Another example is CsBa2GeS4Cl, with a bandgap of around 3.33 eV. LiLa3GeS7 (E_g = 3.02 eV) is a wide-gap material. Another example is Ge8Sb2Te11, with a bandgap of 0.58 eV. Another example is PbGa2GeS6, with a bandgap of 2.37 eV. CeNi2Ge2 is metallic, so its bandgap is 0 eV. The accepted value for the bandgap of Sr2MnGe2O7 is 3.5 eV.